{"formula": "CsThCuS3 (Cmcm)", "source": "lab-measured", "unit cell": "a = 4.102 Å, b = 15.226 Å, c = 10.549 Å"}
{"formula": "Pt3Pb (Pm-3m)", "source": "lab-measured", "unit cell": "a = 4.045 Å, 16.55 Å³ per atom"}
{"formula": "BaIrO3 (C2/c, 6-layer polytype, polycrystal)", "source": "lab-measured", "unit cell": "a = 5.746 Å, b = 9.929 Å, c = 14.343 Å"}
{"formula": "C7H10O4S2 (Cc, 298 K)", "source": "lab-measured", "unit cell": "10.67 Å³ per atom"}
{"formula": "SrN2 (I4/mmm, powder, 298 K)", "source": "lab-measured", "unit cell": "a = 3.805 Å, c = 6.296 Å"}
{"formula": "KNi2S2 (I4/mmm)", "source": "lab-measured", "unit cell": "a = 3.791 Å, c = 12.829 Å, 18.44 Å³ per atom"}
{"formula": "C7H5ClNO (P-1, 293 K)", "source": "lab-measured", "unit cell": "11.45 Å³ per atom"}
{"formula": "P3N5 (Imm2, powder)", "source": "lab-measured", "unit cell": "c = 4.4 Å"}
{"formula": "Gd5Si3 (P63/mcm)", "source": "lab-measured", "unit cell": "a = 8.513 Å, c = 6.421 Å, 25.19 Å³ per atom"}
{"formula": "K3BiO4 (P-1)", "source": "lab-measured", "unit cell": "18.71 Å³ per atom"}
{"formula": "CeFe9Si4 (I4/mcm, powder, tetragonal, ordered NaZn13-derived)", "source": "lab-measured", "unit cell": "a = 7.893 Å, c = 11.665 Å"}
{"formula": "Ba2LuRuO6 (Fm-3m)", "source": "lab-measured", "unit cell": "a = 8.272 Å, 14.15 Å³ per atom"}
{"formula": "CaH2CClO3 (C2/m)", "source": "lab-measured", "unit cell": "11.88 Å³ per atom"}
{"formula": "Pb0.33Cd0.541Sr0.129F2 (Fm-3m)", "source": "lab-measured", "unit cell": "a = 5.641 Å"}
{"formula": "Pr2NiMnO6 (P21/c, nanostructure, 295 K)", "source": "lab-measured", "unit cell": "b = 5.51 Å"}
{"formula": "CdO (Fm-3m)", "source": "lab-measured", "unit cell": "a = 4.695 Å, 12.94 Å³ per atom"}